The bandgap is 1.15 eV for Sr3.00N0.92O0.060Sb1.00, 0.2 eV for Sb₂Os, 0.22 eV for MgTi(NiSb)₂ and 1.0 eV for Cs₄CuSb₂Cl₁₂.